The accepted value for the band gap of Li₃SrMnN₃ is around 1.11 eV. Manganese monophosphide (MnP) has a band gap of 0 eV. It is a metal.